For Ba3Sc2Cu2S2O5, the band gap is about 3.27 eV.

For Pb0.975Na0.025Se0.5S0.25Te0.25, E_g = 0.28 eV.

For CsYSiS4, E_g = 3.8 eV.

Consider titanium trisulfide, which has a band gap of 1.07 eV.

Cu2PbSiS4 (E_g = 1.69 eV) is a semiconductor.

How wide is the band gap in Cs4GeP4S12? It's 3.1 eV.

It takes 1.4 eV to lift an electron across the band gap of palladium phosphide sulfide.

It takes around 0.7 eV to lift an electron across the band gap of NaSn0.5Mn0.5S2.

Antimony sulfide iodide possesses a band gap of 1.84 eV.

LiBa2GaS4's band gap is about 3.54 eV.